The band gap of Na₄MgGe₂Se₆ is approximately 2.53 eV.

Pb0.97Ge0.03Se is a narrow-gap material. Its band gap is 0.25 eV.

Another example is Cu0.635Ga0.62Ge0.375S2, with a band gap of about 2.29 eV.

HfGe is a metal, with no band gap.

The accepted value for the band gap of Cu₂MnGeS₄ is approximately 2.21 eV.

The band gap of Ge₇Ir₃ is 0 eV, as it is metallic.

Li₂BaGeSe₄ is a semiconductor whose band gap is approximately 2.4 eV.

Sr₃Ge₂O₄Se₃ possesses a band gap of approximately 2.96 eV.

Li₂EuGeS₄ and LiLa₃GeS₇ have band gaps of 2.54 and 3.02 eV, respectively.